Experimental results

## CeCuGe (P63/mmc, down to 1.3 K, by magnetic susceptibility and heat capacity, on a polycrystal)
Lab-measured results
magnetic order: ferromagnetic

## ReO2 (Pbcn, down to 2 K, by magnetic susceptibility and heat capacity, on a single crystal)
Lab-measured results
magnetic order: none

## HoAuSn (P63mc, with k = (1/2, 0, 0), at 1.6 K, by neutron diffraction and magnetometry)
Lab-measured results
magnetic order: antiferromagnetic

## ErHO2 (P21/m, in a collinear pattern)
Lab-measured results
magnetic order: antiferromagnetic

## Cr3S4 (C2/m, with ferromagnetic layers that alternate in direction)
Lab-measured results
magnetic order: antiferromagnetic

## Bi3Eu4 (I-43d, by magnetic susceptibility, at low temperature)
Lab-measured results
magnetic order: antiferromagnetic

## Fe2O4Y (R-3m, by magnetisation measurements, on a single crystal)
Lab-measured results
magnetic order: antiferromagnetic

## CeNi9Si4 (I4/mcm, down to 1.8 K, from the heat capacity, on a polycrystal)
Lab-measured results
magnetic order: none